Table 9. Energy gap of some solids
Material	E_g (eV)
TlSbSe2	0.82
CuInS0.8Se1.2	1.09
HfS1.6Se0.4	1.73
Pb2V3Se5O18	3.14
NaAsSe2	1.87
hafnium(IV) selenide (HfSe2)	1.13
Hg3Se2Br2	2.22
Zn5CdSe6	2.43
Sr4V2(Se2O7)3	2.66
Cu2ZnSnS1.84Se2.16	1.27